The accepted value for the gap of RbPb2Cl5 is about 4.83 eV. BiTeCl possesses a gap of 0.7 eV. The accepted value for the gap of Cs3Bi2Br4.48Cl4.52 is around 2.78 eV. Cs3Sb0.48Bi1.52Cl9 is characterized by a gap of approximately 2.88 eV.